| Material | E_g (eV) |
|---|---|
| trimagnesium diphosphide | 1.6 |
| Cd2P3I | 1.74 |
| SrCd2P2 | 1.29 |
| tin hexaselenohypodiphosphate (Sn2P2Se6) | 1.73 |
| HfOsP | 0 |
| Cs2InP2S7 | 3.24 |
| Na3InP2 | 1.37 |
| LaMnPO | 1.0 |
| BaFe2(PO4)2 | 1.5 |
| zirconium ruthenium phosphide | 0 |